Laboratory data

[experimental] V2O5 (Pmmn, powder, orthorhombic alpha-V2O5, UV-Vis absorption): optical gap = 2.47 eV
[experimental] Re3Se4Cl (P-1, photoluminescence): optical gap = 1.48 eV
[experimental] SnO2 (P42/mnm, film, rutile, UV-Vis absorption): optical gap = 3.5 eV
[experimental] CdO (Fm-3m, film, spectrophotometry): optical gap = 2.35 eV
[experimental] Rb2HC3N3O3 (Cmcm, UV absorption cut-off edge): optical gap = 4.96 eV
[experimental] Lu0.95Eu0.05PO4 (I41/amd, host exciton peak in VUV luminescence excitation, 300 K): optical gap = 8.7 eV
[experimental] PbWO4 (P21/c, exciton band from reflectance with Kramers-Kronig analysis, 6 K): optical gap = 3.75 eV
[experimental] TeO2 (Pbca, optical absorption): optical gap = 3.7 eV
[experimental] BiO2 (C2/c, at an unstated temperature): optical gap = 2.0 eV
[experimental] Fe2Mo3O8 (P63mc, taken as a direct gap, at room temperature, from a Tauc plot of absorption, on a single crystal): optical gap = 1.0 eV
[experimental] In2O3 (Ia-3, nanostructure, UV-visible absorption): optical gap = 3.34 eV
[experimental] MoSe2 (P-6m2, film, 1 layer, micro-photoluminescence peak): optical gap = 1.56 eV
[experimental] Cd0.99Pb0.01O (Fm-3m, film, optical absorption): optical gap = 2.49 eV
[experimental] C8H22N2OBi2I8 (P21/c, absorption onset): optical gap = 1.91 eV
[experimental] Ag3PS4 (Pmn21, film, transmission and reflection): optical gap = 2.7 eV
[experimental] Sn0.99Co0.01O2 (P42/mnm, nanostructure, diffuse reflectance, 295 K): optical gap = 3.39 eV
[experimental] W0.963Ga0.037S1.83 (P63/mmc, nanostructure, 1 layer, photoluminescence): optical gap = 1.98 eV
[experimental] MoSe2 (P63/mmc, monolayer, photoluminescence, 300 K): optical gap = 1.55 eV
[experimental] La2Ti2O7 (P21, from a Tauc plot, at an unstated temperature, by diffuse reflectance, on a powder): optical gap = 4.05 eV
[experimental] Cs2Hg3Se4 (Ibam, at an unstated temperature): optical gap = 2.1 eV
[experimental] WS2 (P63/mmc, few layer, 4 layers, tetralayer, photoluminescence, 300 K): optical gap = 1.49 eV
[experimental] Ba2Ca(BO2)6 (R-3, UV transmission cutoff): optical gap = 6.97 eV
[experimental] Cd0.994Bi0.006O (Fm-3m, film, optical absorption): optical gap = 2.29 eV
[experimental] KHfCuS3 (Cmcm, roughly, at an unstated temperature, by diffuse reflectance, on a powder): optical gap = 1.7 eV
[experimental] Cs3Bi2Cl9 (Pnma, spectroscopic ellipsometry): optical gap = 3.28 eV
[experimental] K2La2Ti3O10 (I4/mmm, at an unstated temperature, by diffuse reflectance, on a powder): optical gap = 3.43 eV
[experimental] InSe (P-6m2, film, 2 layers, photoluminescence, 300 K): optical gap = 1.9 eV
[experimental] YVO4 (I41/amd, at an unstated temperature, by optical absorption, on a single crystal): optical gap = 3.78 eV
[experimental] ZnS (P63mc, nanostructure, 1.81 nm, (11-20) face, UV-vis absorption): optical gap = 4.38 eV
[experimental] SnO2 (P42/mnm, film, tetragonal (rutile, cassiterite), UV-Vis-NIR transmission): optical gap = 3.74 eV
[experimental] KZn2BO3Br2 (R32, UV absorption (cutoff) edge): optical gap = 5.93 eV
[experimental] Sn0.9V0.1O2 (P42/mnm, nanostructure, UV-visible diffuse reflectance): optical gap = 2.2 eV